chromium triiodide
Band gap: 1.2 eV

silver chromium diselenide
Band gap: 0.5 eV

Cr3B2
Band gap: 0 eV

cuprous chromite
Band gap: 3.2 eV

CrPS4 (C2)
Band gap: 2.0 eV

gadolinium orthochromite
Band gap: 3.21 eV